Laboratory data

## Ba3Mn2O8 (R-3m, with a singlet ground state of spin dimers, down to 20 mK, by heat capacity and torque magnetometry, on single crystals)
Measured results
magnetic order: none

## CoP3 (Im-3, from its diamagnetism)
Measured results
magnetic order: none